P (Cmce, relative to 85% H₃PO₄, at 20 °C, by magic-angle-spinning NMR, on a physical mixture with PMMA, for P) | lab-measured | NMR chemical shift 18.5 ppm